Another example is Rb6(PS5)(P2S10), with a band gap of 2.3 eV. Pb9Sb8S21 is known to have a band gap of 1.5 eV. CsDyZnS3 is characterized by a band gap of around 3.84 eV. Li2CoSn3S8 is a semiconductor with a band gap of about 1.36 eV.